Another example is Ba2GdSbO6, with a band gap of 4.46 eV. The band gap of CsHgGdSe3 is 2.54 eV. E_g(gadolinium sesquioxide) = 5.3 eV. Gadolinium monotelluride (GdTe) has a band gap of 0 eV. It is a metal.